GeIrTi has a bandgap of 0 eV. It is a metal.

The bandgap of distrontium iridium tetroxide (Sr2IrO4) (0.62 eV) is narrower than that of CsInSn2Se6 (1.78 eV).

Ca2InN is a metal, with no bandgap.